Some typical values of the band gap are 0.3 eV for BaFe1.79Se3, 1.42 eV for Ag2BaSnSe4, 2.5 eV for Li2CdGeSe4 and 1.8 eV for GaTe0.65Se0.35.